Ba3Sc0.5In1.5O5Cu2S2 possesses a bandgap of 2.09 eV.

ScVO4 exhibits a bandgap of 3.49 eV.